Yttrium oxyfluoride is characterized by a band gap of approximately 7.2 eV.

The accepted value for the band gap of MgY6Si2S14 is 2.26 eV.

What is the band gap of YCu2? It has none, as it is a metal.

For Al2Y, the band gap is zero.